Band gap
- CeBRh3: 0 eV
- PuRh3: 0 eV
- URh2Ge2: 0 eV
- La3Rh4Sn13: 0 eV